For Zn2SiO4, Eg = 5.4 eV. It takes 4.91 eV to lift an electron across the gap of CaAlSiN3. The gap of Ba0.928Ca0.072Si2 is about 1.17 eV. The gap of Sc5Si3 is 0 eV, as it is metallic. Yb2AlSi2 is a metal (Eg = 0 eV). The gap in ZnCe6Si2S14 amounts to 1.8 eV. For Ir2Si2Th, the gap is zero. Eg(FeSi2) = 0.85 eV. Ni3Si has a gap of 0 eV. It is a metal. Ag2BaSiSe4 is characterized by a gap of 1.83 eV.